Cu2Ga2.4ZnS5.6 is a semiconductor whose band gap is 2.3 eV. RbBiS2 is a semiconductor with a band gap of around 1.36 eV. Eg(Ag2SO3) = 3.31 eV. For Li2BaSnS4, the band gap is 3.07 eV.